Experimental results

Na3AlF6 (P21/c) | measured | unit cell 11.72 Å³ per atom
LiMn2O4 (Fd-3m) | measured | unit cell a = 8.247 Å, 10.02 Å³ per atom
GaS (P63/mmc) | measured | unit cell c = 15.44 Å
Ba7In2Se6F8 (C2/m, 153 K) | measured | unit cell 23.82 Å³ per atom
CoTa2O6 (P42/mnm, powder, 300 K) | measured | unit cell a = 4.734 Å, c = 9.171 Å
Ho2CoGa8 (P4/mmm, powder, tetragonal Ho2CoGa8 type, 300 K) | measured | unit cell a = 4.219 Å, c = 10.994 Å
Ho2Cu2O5 (Pna21) | measured | unit cell a = 10.81 Å, b = 3.496 Å, c = 12.473 Å, 13.09 Å³ per atom
YbB2C2 (P4/mbm, polycrystal) | measured | unit cell c = 3.552 Å
GeSe (Pnma, orthorhombic layered) | measured | unit cell a = 4.44 Å, b = 3.86 Å, c = 10.81 Å
Sr2MnO2Cu1.5S2 (I4/mmm) | measured | unit cell a = 4.012 Å, c = 17.192 Å
C10H4N4S4 (P21/c, 291 K) | measured | unit cell a = 5.814 Å, b = 5.81 Å, c = 17.366 Å
TiFeSi2 (Pbam) | measured | unit cell a = 8.605 Å, b = 9.521 Å, c = 7.644 Å, 13.05 Å³ per atom
GdCoSi (P4/nmm, powder) | measured | unit cell a = 3.975 Å, c = 6.746 Å
LiFe6Ge5 (C2/m) | measured | unit cell 13.37 Å³ per atom
Ni0.8Fe0.2Al2O4 (Fd-3m) | measured | unit cell a = 8.058 Å
Dy2O3 (Ia-3) | measured | unit cell a = 10.63 Å, 15.01 Å³ per atom
Gd4B3C4 (P-1, 293 K) | measured | unit cell 14.27 Å³ per atom
BaTiO3 (Amm2) | measured | unit cell a = 3.983 Å, b = 5.675 Å, c = 5.695 Å, 12.87 Å³ per atom
H11C6SeIN2 (P21/c, 150 K) | measured | unit cell 11.29 Å³ per atom
Tb3Ni13B2 (P6/mmm) | measured | unit cell a = 4.954 Å, c = 10.887 Å, 12.86 Å³ per atom
Mo0.466Pd0.534 (P63/mmc) | measured | unit cell a = 2.767 Å, c = 4.485 Å
PuSi (Pnma) | measured | unit cell a = 7.933 Å, b = 3.847 Å, c = 5.727 Å, 21.85 Å³ per atom
LiCoPO4 (Pnma, powder, olivine, Pnma setting) | measured | unit cell a = 10.207 Å, b = 5.923 Å, c = 4.702 Å
HfGePt (Pnma) | measured | unit cell a = 6.604 Å, b = 3.952 Å, c = 7.63 Å
InP (F-43m) | measured | unit cell a = 5.88 Å, 25.41 Å³ per atom
SrGe3 (I4/mmm) | measured | unit cell a = 7.78 Å, c = 12.056 Å
C6H3O2NCl2 (P21/m, 293 K) | measured | unit cell 13.26 Å³ per atom
H4C6N2O (P21/c, 295 K) | measured | unit cell 10.66 Å³ per atom
CaCuP (P63/mmc) | measured | unit cell a = 4.055 Å
CsAgC2 (P42/mmc) | measured | unit cell a = 5.247 Å
CoAs3 (Im-3) | measured | unit cell a = 8.204 Å
VSe2 (P-3m1, 1T, 300 K) | measured | unit cell a = 3.354 Å, c = 6.097 Å